Some typical values of the band gap are 0 eV for NpBe13, 8.18 eV for RbBe2BO3F2, 4.9 eV for BeGeN2 and 0.24 eV for Mg3Sb1.1Bi0.9.